The band gap of Be is 0 eV, as it is metallic. How wide is the band gap in Cd0.97Be0.03Te? It's 1.61 eV. FeBe₂ is a metallic conductor, and has no band gap. Be0.6Zn0.4O's band gap is 5.01 eV. Be₂₂Mo is a metallic conductor, and has no band gap. BeGeN₂ has a band gap of around 4.9 eV.